La2TeO6 is a wide-gap material with a band gap of about 4.3 eV. LaRhP is a metal, with no band gap. LaBe13 is a metallic conductor, and has no band gap. LaGe is a metallic conductor, and has no band gap.